Values from experiment

composition	value (experimental) [muB per atom]
Mn3Ga (I4/mmm, 5 K): Net moment, averaged per atom, of Mn2Ga (one Mn missing per Mn3Ga formula unit, read by the authors as vacancies mainly on the 2b site) at 5 K in 5 T, not fully saturated; up from 0.26 in Mn3Ga	0.47
CoPt3 (Pm-3m): Net magnetic moment of ferromagnetic, chemically ordered (L1_2) CoPt3, averaged over all atoms, Co and Pt (a quarter of the moment per formula unit)	0.7